Pd₂HfAl
Gap: 0 eV

PdTl₂
Gap: 0 eV

YbPd
Gap: 0 eV

BiPd
Gap: 0 eV

Pd₂Sn
Gap: 0 eV

Ta₃Pd₃Te₁₄
Gap: 0 eV